GaAs0.2Sb0.8 has a band gap of about 0.68 eV. SrRbFe4As4 has a band gap of 0 eV. It is a metal. AgAs2La is metallic, so its band gap is 0 eV. The valence and conduction bands of gallium(III) arsenide (GaAs) are separated by approximately 1.42 eV.